| Material | Band-gap energy (eV) |
|---|---|
| CeZn3P3 | 0.37 |
| CsZnLaTe3 | 2.12 |
| BaZn(TeO3)Cl2 | 4.48 |
| Cu2Ga2.4ZnS5.6 | 2.3 |
| Li2ZnSiS4 | 3.9 |
| K2ZnSn2Se6 | 1.71 |
| V2Zn3O8 | 2.96 |
| zinc molybdate | 3.22 |
| In2O3(ZnO)3 | 2.6 |
| YZn | 0 |